Reported measurements

composition, source, value [% of Cu or In sites]
"InCuS2 (I-42d, powder): Largest share of Cu or In sites replaced by Mn at which CuInS2 was found to stay single-phase chalcopyrite, its lattice expanding linearly with Mn content; for the Cu site (Cu1-yMnyInS2) this was also the highest content tried, so it is a lower bound on the solubility there", experimental, 10